SrPd₂Sb₂
Band gap: 0 eV

Ca₃AlSb₃
Band gap: 0.65 eV

RuSb
Band gap: 0 eV

Sb₂PbO₆
Band gap: 3.54 eV

NdOs₄Sb₁₂
Band gap: 0 eV

PbBi0.4Sb1.6Te4
Band gap: 0.16 eV

ScNiSb
Band gap: 0.38 eV

KHgSb
Band gap: 0.2 eV

copper antimony disulphide (CuSbS₂)
Band gap: 1.5 eV

Ce₃Sb₄Au₃
Band gap: 0.07 eV